The band gap is 4.31 eV for Sr2ZnGe2O7, 1.71 eV for K2ZnSn2Se6, 1.01 eV for Cu1.95Zn1.1Sn0.96Se4 and 3.72 eV for Li0.9Zn0.1Ge1.9Ga0.1N3.